LiBi₄Nb₃O₁₄ has a wider bandgap (3.0 eV) than BiS₂ (1.1 eV).